It takes 0.78 eV to lift an electron across the band gap of SnZr0.58Ti0.42Se3.

CsInSn2Se6 is characterized by a band gap of 1.78 eV.

The band gap of In4SnSe4 is 1.6 eV.

Li4CdSn2S7 is a semiconductor whose band gap is 2.59 eV.

NpSn3 is metallic, so its band gap is 0 eV.

It takes approximately 2.72 eV to lift an electron across the band gap of SrHgSnS4.

The band gap in copper cadmium tin sulfide amounts to around 1.38 eV.

The band gap of iron monostannide (FeSn) is 0 eV, as it is metallic.

It takes about 1.5 eV to lift an electron across the band gap of Sn2SbS2I3.

Another example is Cs6Sn2Se4(PSe5)2, with a band gap of about 2.09 eV.